| Crystal | $E_g$ (eV) |
|---|---|
| La₃Pd₄Si₄ | 0 |
| Ge₅Ir₃La₂ | 0 |
| LiLa₃GeS₇ | 3.02 |
| LaRhP | 0 |
| LaCu₆ | 0 |
| La₂TiZnO₆ | 3.9 |